Values from experiment

composition	magnetic order (measured)
ErB4Rh4 (P42/nmc, at 0.54 K, by neutron diffraction, on a single crystal)	ferromagnetic
InMnO3 (P63cm, powder, hexagonal manganite, 1.5 K)	antiferromagnetic
CuDySb2 (P4/nmm, in a sine-wave modulated pattern, at 1.5 K, by neutron diffraction, on a powder)	antiferromagnetic
PrPt2B2C (I4/mmm, on single crystals and polycrystals)	none